Experimental results

Q: What unit cell has been measured for Cs2PtI6 (Fm-3m, powder)?
A: a = 11.37 Å.

Q: What unit cell has been measured for HfRh (Pm-3m)?
A: a = 3.227 Å, 16.80 Å³ per atom.

Q: What unit cell has been measured for C5H13Cl3N2Zn (P21, 293 K)?
A: a = 7.038 Å, b = 8.117 Å, c = 9.754 Å.

Task: give the experimental result for Ca3Ge2P4 (P21/c).
Answer: unit cell 22.60 Å³ per atom

Task: give the experimental result for CeMn2Ge1.6Si0.4 (I4/mmm, ThCr2Si2-type tetragonal, 4 K).
Answer: unit cell a = 4.099 Å

Task: give the experimental result for Cs2Cr3O10 (Pbca, 293 K).
Answer: unit cell a = 9.671 Å, b = 19.493 Å, c = 11.887 Å, 18.67 Å³ per atom

Task: give the experimental result for Ga3Rh (P42/mnm, powder).
Answer: unit cell a = 6.481 Å, c = 6.527 Å

Task: give the experimental result for InSe (P63/mmc, beta polytype, hexagonal).
Answer: unit cell a = 4.005 Å, c = 16.66 Å

Task: give the experimental result for CoPS3 (C2/m, powder, 298 K).
Answer: unit cell a = 5.899 Å, b = 10.214 Å, c = 6.666 Å

Q: What unit cell has been measured for C7H13InO2 (P-1, 293 K)?
A: 10.41 Å³ per atom.

Task: give the experimental result for Sn0.94Fe0.06O2 (P42/mnm).
Answer: unit cell a = 4.75 Å, c = 3.19 Å

Task: give the experimental result for C2H3 (P-1, 125 K).
Answer: unit cell 8.02 Å³ per atom

Q: What unit cell has been measured for PdF4 (Fdd2, powder, 296 K)?
A: b = 9.24 Å.

Task: give the experimental result for TiNbN2 (Fm-3m).
Answer: unit cell a = 4.33 Å

Task: give the experimental result for LiInCr4S8 (F-43m, powder, A-site ordered cubic spinel, 300 K).
Answer: unit cell a = 10.132 Å

Task: give the experimental result for NbTaSe4 (P63/mmc).
Answer: unit cell a = 3.44 Å, c = 12.66 Å